Experimental results

Experiment gives BaNbO2N (Pm-3m) a unit cell of a = 4.13 Å.
Experiment gives CsUV3O11 (P21/c) a unit cell of 14.7 Å³ per atom.
Experiment gives ErTl3 (Pm-3m) a unit cell of a = 4.66 Å, 25.3 Å³ per atom.
Experiment gives Cd3TeO6 (P21/c) a unit cell of a = 5.5 Å, b = 5.64 Å.
Experiment gives PrIO (P4/nmm) a unit cell of a = 4.09 Å, c = 9.16 Å.
Experiments find that AgGaP2Se6 (P-31c) has a unit cell of a = 6.38 Å, c = 13.32 Å.
Experiments find that ZrSi (Cmcm, powder) has a unit cell of a = 3.75 Å, b = 9.9 Å, c = 3.75 Å.
Experiments find that LuC3O9 (P-1, 293 K) has a unit cell of 14.5 Å³ per atom.
Experiments find that Na2WO4(H2O)2 (Pbca, powder, orthorhombic dihydrate, Pbca setting, 295 K) has a unit cell of a = 8.48 Å, b = 10.6 Å, c = 13.86 Å.
Experiment gives Sb2SNF11 (P21/c) a unit cell of 16.6 Å³ per atom.
Experiment gives MoW3Se8 (P63/mmc) a unit cell of a = 3.28 Å.
Experiment gives BaHClO (Pnma, 295 K) a unit cell of a = 7.39 Å, b = 4.44 Å, c = 9.14 Å.
Experiments find that CeClO (P4/nmm, powder) has a unit cell of c = 6.83 Å.
Experiments find that PuPd3 (Pm-3m, powder) has a unit cell of a = 4.09 Å.
Experiments find that Mg2Pb (Fm-3m) has a unit cell of a = 6.84 Å, 26.6 Å³ per atom.
Experiments find that FeH16Ru2C6Cl6O14 (P-1, 150 K) has a unit cell of 13.2 Å³ per atom.
Experiment gives Th3B2C3 (P2/m) a unit cell of b = 3.77 Å.
Experiment gives Ni(AsO2)2 (P42/mbc, 293 K) a unit cell of a = 8.23 Å, c = 5.61 Å.
Experiment gives CdSiAs2 (I-42d) a unit cell of a = 5.88 Å, c = 10.88 Å.
Experiment gives SbH6CN3F4 (P212121) a unit cell of a = 5.1 Å, b = 10.55 Å, c = 12.22 Å, 11.0 Å³ per atom.
Experiments find that K4P21I (Cmcm) has a unit cell of a = 21.8 Å, b = 12.85 Å, c = 9.75 Å, 26.3 Å³ per atom.
Experiments find that Ca0.99Mg0.01TiO3 (Pnma) has a unit cell of a = 5.43 Å.
Experiments find that RhGe (Pnma, orthorhombic MnP-type, Pnma setting) has a unit cell of a = 5.7 Å, b = 3.21 Å, c = 6.5 Å.
Experiments find that SrCuO2 (Cmcm, orthorhombic zigzag-chain, Cmcm setting) has a unit cell of a = 3.58 Å, b = 16.34 Å, c = 3.92 Å.
Experiments find that C8H5BrF2N3O (P-1, 293 K) has a unit cell of 11.9 Å³ per atom.
Experiments find that H6C5O2F6 (P1, 173 K) has a unit cell of 9.8 Å³ per atom.
Experiment gives Co3Sn2S2 (R-3m, powder) a unit cell of a = 5.37 Å, c = 13.2 Å.
Experiment gives GdNi5 (P6/mmm) a unit cell of a = 4.9 Å, c = 3.97 Å, 13.8 Å³ per atom.
Experiments find that Y2GeI2 (R-3m, 3-layer polytype) has a unit cell of a = 4.21 Å, c = 31.48 Å.
Experiment gives V3Ge (Pm-3n, powder) a unit cell of a = 4.77 Å.
Experiment gives AgFeBr4 (P21/c, powder) a unit cell of a = 7.54 Å, b = 6.87 Å, c = 13.85 Å.
Experiments find that C22H16N2 (P21/c, 120 K) has a unit cell of a = 9.06 Å, b = 7.51 Å, c = 12.1 Å.